Experimental results

| formula | longitudinal speed of sound [km/s], lab-measured |
|---|---|
| VSi2 (P6422) | 8.757 |
| YS (Fm-3m) | 5.794 |
| V2AlC (P63/mmc, polycrystal) | 7.989 |
| Zr (P63/mmc, polycrystal, 298 K) | 4.695 |
| Fe (Im-3m, polycrystal) | 5.94 |
| YbAl3 (Pm-3m, polycrystal, 295 K) | 5.88 |
| ZnO (P63mc) | 5.96 |
| H2 (P63/mmc, polycrystal, 4.2 K) | 2.19 |
| ZnS (F-43m, 295 K) | 5.398 |
| Ti2SC (P63/mmc, ceramic, hexagonal 211 MAX phase, 300 K) | 8.2 |
| NaBr (Fm-3m, 298 K) | 3.284 |
| Nb2AlC (P63/mmc, polycrystal) | 7.125 |
| Ca (Fm-3m) | 4.39 |
| Tm (P63/mmc) | 3.02 |
| Ti (P63/mmc, polycrystal) | 6.16 |
| VSi2 (P6422, by ultrasonic measurement) | 8.76 |
| Na2Ga6Te10 (R32, ceramic, 95% dense, filled beta-Mn type, Na2Ga6Te10 type, 298 K) | 2.799 |
| Pb (Fm-3m, polycrystal, 295 K) | 2.16 |
| LiCoO2 (R-3m, polycrystal, 95% dense) | 6.961 |
| ZnSb (Pbca, 300 K) | 3.912 |
| NaF (Fm-3m) | 5.666 |
| CuInTe2 (I-42d, polycrystal, 295 K) | 3.516 |
| Cu0.8Ag0.2InTe2 (I-42d, 295 K) | 3.421 |
| CaCO3 (R-3c, 295 K) | 6.539 |
| Ca(HO)2 (P-3m1) | 5.15 |
| Zn (P63/mmc, polycrystal, 295 K) | 4.21 |
| Ti2AlN (P63/mmc, polycrystal) | 8.553 |
| ZnFe2O4 (Fd-3m) | 6.918 |
| Bi2S3 (Pnma) | 2.864 |
| RbCl (Fm-3m, at 298 K) | 3.08 |
| MgAgSb (I-4c2) | 3.36 |
| TiB2 (P6/mmm, polycrystal, 293 K) | 11.4 |